Measured properties

Ti0.2Nb1.8CS (P63/mmc, 300 K) by measurement -> unit cell a = 3.288 Å
NaH3O2 (Pbca, 298.15 K) by measurement -> unit cell c = 11.825 Å
C6H11F6N2Nb (P212121, 200 K) by measurement -> unit cell a = 9.204 Å, b = 9.77 Å, c = 12.499 Å
LiMgSnPt (F-43m, powder) by measurement -> unit cell a = 6.368 Å